| Material | Band gap (eV) |
|---|---|
| aluminium nitride (AlN) | 6.2 |
| lithium zinc nitride | 1.98 |